| Compound | E_g (eV) |
|---|---|
| ZnSc2Se4 | 1.35 |
| BaGa4Se7 | 2.64 |
| In4Se3 | 0.65 |
| Cu2ZnSnSe4 | 1.0 |
| AgBiSeO | 0.95 |
| ThAsSe | 0 |
| SnS0.3Se0.7 | 0.91 |
| Gd2SnSe5 | 1.7 |
| Ag6HgSiSe6 | 1.0 |
| HfS1.2Se0.8 | 1.66 |